Experimental results

[experimental] Ti (P63/mmc, polycrystal, 298 K): linear thermal expansion coefficient = 8.6 10⁻⁶/K
[experimental] Ga0.47In0.53As (F-43m, 298 to 673 K): linear thermal expansion coefficient = 5.7 10⁻⁶/K
[experimental] Al1.99Fe0.01SiO5 (P-1, along b, 301 to 1273 K): linear thermal expansion coefficient = 7.6 10⁻⁶/K
[experimental] Ba2MgSi2O7 (C2/c, powder, along a, 303 to 1273 K): linear thermal expansion coefficient = 8.7 10⁻⁶/K
[experimental] Ba(BO2)2 (R3c, powder, along c, 293 to 973 K): linear thermal expansion coefficient = 45 10⁻⁶/K
[experimental] NaHSO4 (P-1, powder, along c, 293 to 403 K): linear thermal expansion coefficient = 35 10⁻⁶/K
[experimental] B13C2 (R-3m, along c, 293 to 708 K): linear thermal expansion coefficient = 4.4 10⁻⁶/K
[experimental] Al1.996Fe0.004SiO5 (Pnnm, 300 to 1273 K): linear thermal expansion coefficient = 8.5 10⁻⁶/K